The gap of V₃In is 0 eV, as it is metallic. The gap of zirconium pyrovanadate (ZrV₂O₇) is 2.05 eV. Vanadium tetrasulphide (VS₄) is a semiconductor whose gap is approximately 1.0 eV. ZrV₂ has no gap: it is a metal. Manganese metavanadate (MnV₂O₆) is known to have a gap of about 1.31 eV. Another example is Ti0.997V0.003O2, with a gap of around 3.16 eV. VTa₃S₆ is a metal (Eg = 0 eV). The gap of potassium vanadium trioxide is approximately 3.1 eV. Another example is vanadyl molybdate (VMoO₅), with a gap of 1.6 eV. For LiMgVO₄, Eg = 3.43 eV.